Some typical values of the band gap are 2.8 eV for WO2Cl2, 2.54 eV for Bi12O15Cl6, 2.36 eV for CsPbBr2.7Cl0.3, 2.16 eV for Cs2PtCl6, 1.3 eV for BaCoSO, 0 eV for Co2MnGa, 2.42 eV for CoTeO4, 0 eV for Co, 0 eV for LuCo2 and 0.26 eV for La2CoIrO6.